Band gap
- KTbSe4: 1.65 eV
- K2TeI6: 1.38 eV